Reported measurements

As measured, Fe3O4 (Fd-3m, 298 K) is found to have a formation enthalpy of -1120 kJ/mol. Cr3C2 (Pnma, 298 K) was studied experimentally, and its formation enthalpy equals -81.1 kJ/mol.